Table 6. Gap of some solids
Material	Eg (eV)
CuNbN2	1.3
Cu4SnS4	0.92
CuAl0.75Ga0.25O2	3.17
Sr0.95Ti0.95Cu0.05O3	3.27